Laboratory data

C12H7N3OS (Cc, 298 K) by measurement -> unit cell 11.79 Å³ per atom
NH4TiOF3 (Pca21, orthorhombic layered, Pca21 setting, 300 K) by measurement -> unit cell a = 7.553 Å, b = 6.305 Å, c = 7.585 Å
Hg (I4/mmm, 77 K) by measurement -> unit cell a = 3.995 Å, c = 2.825 Å
SnS (Pnma, orthorhombic layered) by measurement -> unit cell a = 3.98 Å, b = 4.33 Å, c = 11.18 Å
SnCCo3 (Pm-3m) by measurement -> unit cell a = 3.805 Å
CsMnBi (P4/nmm, powder, 8.5 K) by measurement -> unit cell c = 8.933 Å
SrIrIn2 (Cmcm, powder) by measurement -> unit cell a = 4.348 Å, b = 11.026 Å, c = 7.986 Å
C4H4NO2 (P-1, 298 K) by measurement -> unit cell 9.86 Å³ per atom
BaYb2Se4 (Pnma, 100 K) by measurement -> unit cell a = 12.58 Å, b = 4.115 Å, c = 14.86 Å, 27.47 Å³ per atom
C6H10N2O4 (Ibam, 293 K) by measurement -> unit cell a = 8.251 Å, b = 12.409 Å, c = 7.026 Å
C5H9O2N9S (P-1, 150 K) by measurement -> unit cell 10.03 Å³ per atom
BaCu3O4 (Cmmm) by measurement -> unit cell c = 3.92 Å
TmNiSb (F-43m) by measurement -> unit cell a = 6.241 Å, 20.26 Å³ per atom
Lu3InN (Pm-3m) by measurement -> unit cell a = 4.672 Å
Mg3Sb2 (P-3m1, powder) by measurement -> unit cell a = 4.55 Å, c = 7.22 Å
NaH5C2S2O3 (Pbca, 173 K) by measurement -> unit cell a = 6.146 Å, b = 8.275 Å, c = 24.299 Å, 11.88 Å³ per atom
Na3NdV2O8 (Cc) by measurement -> unit cell 13.74 Å³ per atom
Cs3H(SeO4)2 (C2/m, 295 K) by measurement -> unit cell a = 10.903 Å, b = 6.39 Å, c = 8.452 Å
KAgF3 (Pnma, powder, orthorhombic distorted perovskite, Pnma setting, 2 K) by measurement -> unit cell a = 6.411 Å, b = 8.26 Å, c = 6.061 Å
SrLi(BS2)3 (Cc) by measurement -> unit cell a = 14.933 Å, b = 8.703 Å, c = 7.866 Å
Ce3InN (Pm-3m, powder) by measurement -> unit cell a = 5.049 Å
ZnCu2SnS4 (I-4, film) by measurement -> unit cell a = 5.429 Å, c = 10.832 Å
MnO2 (P42/mnm, powder, beta-MnO2 (pyrolusite, rutile type), tetragonal) by measurement -> unit cell a = 4.4 Å, c = 2.874 Å
Au2HgP2 (Cmcm) by measurement -> unit cell a = 3.221 Å, b = 11.314 Å, c = 11.226 Å
Sn2SbSe2I3 (Cmcm) by measurement -> unit cell c = 17.222 Å
TiC (Fm-3m, rock-salt (B1)) by measurement -> unit cell a = 4.328 Å
RbZrMnF7 (P21/m, 293 K) by measurement -> unit cell 15.07 Å³ per atom
C12H6BrO3 (P-1, 200 K) by measurement -> unit cell 11.56 Å³ per atom
EuNi5 (P6/mmm) by measurement -> unit cell a = 4.911 Å, c = 3.965 Å
C12H12Cl4N2Pd (P-1, 193 K) by measurement -> unit cell 11.74 Å³ per atom
RbSO2F (P21/m) by measurement -> unit cell 19.16 Å³ per atom
C36H42Cl10Se2Ti (P-1, 120 K) by measurement -> unit cell 11.33 Å³ per atom